composition & method & value [Å] \\
\hline
CdS (P63mc, film, 2 K): Wavelength of the lowest (type II, band-to-band excitonic) photoluminescence peak at 2 K of a wurtzite (0001) CdS/CdSe superlattice with 15 Å of CdS and 15 Å of CdSe per period (4 to 5 planes each); it corresponds to about 1.77 eV, a longer wavelength means a smaller gap, and the peak moves by up to 0.1 eV with excitation power & experiment & 7000 \\
ZrSiO4 (I41/amd, 296 K): Lattice constant a at a hydrostatic pressure of 8.465 GPa and room temperature, down from 6.60633 Å at ambient pressure & experiment & 6.5194 \\